| Material | E_g (eV) |
|---|---|
| In8S2.82Te12.18 | 1.12 |
| SnIn4S8 | 2.0 |
| strontium indate | 3.6 |
| Ga0.6In1.4Se3 | 2.09 |